Band gap
- LiMgBi: 0.4 eV
- BaZnBi2: 0 eV
- CaBi3: 0 eV
- Si3(BiO3)4: 4.35 eV
- uranium dibismuthide (UBi2): 0 eV
- Bi5O7I: 2.59 eV
- Hg4BiS2Cl5: 2.52 eV
- ZnBi12O20: 2.69 eV
- BiB2O4F: 4.43 eV
- SrFBiS2: 1.07 eV